Table 4. Band gap of some solids
Material	E_g (eV)
Zn3WN4	4.0
Si3N4	5.05